Laboratory data

TiGa3 (I4/mmm) by measurement -> unit cell a = 3.79 Å, c = 8.75 Å, 15.7 Å³ per atom